CuP₂ has a wider bandgap (1.55 eV) than LaCd₃P₃ (0.73 eV). Na₃InP₂ is a semiconductor. Its bandgap is about 1.37 eV. Ni₃P has a bandgap of 0 eV. It is a metal.